The band-gap energy is 1.8 eV for KCuCe2S6 and 1.34 eV for LiCu3TiTe4.